Table 2. Gap of some solids
Material	$E_g$ (eV)
TlPb2Br3I2	2.53
AgTlS2	1.1
thallium indium disulfide	2.2
TlTaS3	0.78
Tl2Sn(AsS3)2	1.68
Tl4PbI6	2.35